Take the band gap of CdCl2 to be approximately 6.4 eV.

It takes around 6.0 eV to lift an electron across the band gap of KClO4.

CuSe2Cl exhibits a band gap of about 1.45 eV.

PbCl2 is a wide-gap material. Its band gap is 4.88 eV.

NiCl2 possesses a band gap of 4.7 eV.

How wide is the band gap in Cs4PbCl6? It's 4.37 eV.